$E_g$(Cd₄GeSe₆) = 1.77 eV.

Another example is Tl₄CdI₆, with a gap of about 2.8 eV.

Another example is Cd0.5Ca0.5O, with a gap of 2.83 eV.

The gap of Hg0.8Cd0.2Te is 0.17 eV.